| Compound | Band gap (eV) |
|---|---|
| CuPbAsS3 | 1.33 |
| CuBS2 | 3.61 |
| Cu3PS3Se | 2.06 |
| CNTSe | 1.1 |